Iron thiosilicate has a 1.54 eV bandgap. The bandgap in Sr2GaO3CuS amounts to 2.43 eV. The bandgap of KAgCdS2 is about 1.92 eV. Another example is CuBiSCl2, with a bandgap of 1.44 eV.